What is the band gap of rubidium germanium chloride (RbGeCl3)? It is 3.9 eV.

How wide is the band gap in ZGP? It's around 2.2 eV.

Ho(FeGe)2 has a band gap of 0 eV. It is a metal.

Cadmium thiogermanate (Cd4GeS6) possesses a band gap of around 2.52 eV.

The accepted value for the band gap of Li4MgGe2S7 is 4.12 eV.

Mg2Ge0.4Si0.6 is a semiconductor whose band gap is 0.75 eV.